| Crystal | Bandgap (eV) |
|---|---|
| CuAl0.75Ga0.25O2 | 3.17 |
| Ga2Se0.3Te2.7 | 1.15 |
| Al0.25Ga0.25In0.5P | 2.25 |
| mercury thiogallate (HgGa2S4) | 2.84 |